Some typical values of the gap are 0 eV for Mn2P, 0 eV for MnBi, 2.5 eV for MnSe, 0 eV for MnFeCoGe, 0 eV for IrMn3 and 0.4 eV for Yb(MnSb)2.